Ga0.938In0.062As0.059Sb0.941 is a semiconductor. Its energy gap is 0.64 eV. RhAsS (E_g = 1.2 eV) is a semiconductor.